Table 5. Band gap of some solids
Material	E_g (eV)
LuOs₃B₂	0
Lu0.5Tm0.5VO4	3.66
Ir₂Lu	0
Lu₂NiMnO₆	1.56
MgSiAs₂	1.83
LaMgZn₂	0
MgZn	0
Mg2Ge0.6Si0.4	0.75
MgY₆Si₂S₁₄	2.26
Sr₂MgSi₂O₇	7.0